The forbidden gap in CuIn5S8 amounts to 1.3 eV.

With a forbidden gap of 1.2 eV, CuTe2Br is a semiconductor.

What is the forbidden gap of Na3CuSnSe4? It is 2.07 eV.

The forbidden gap in Ti0.995Cu0.005O2 amounts to 3.17 eV.